Some typical values of the forbidden gap are 0 eV for IrMn3, 0 eV for EuIr2Si2, 0 eV for CeIrAl4Si2, 0 eV for CeIr2B2, 0 eV for CeIr2, 0 eV for ThIrSi, 0 eV for U3Ir, 0 eV for Li2IrSi3, 0.34 eV for CaIrO3 and 0 eV for IrSi3Th.